Table 5. Band gap of some solids
Material	Eg (eV)
Cu₂GeSe₃	0.78
GeZr₃	0
RhGe₄	0
La₄Ge₃S₆O₆	3.67
Ge₃₀P₁₆Te₈	0.62
Rb₂Ag₂GeSe₄	1.83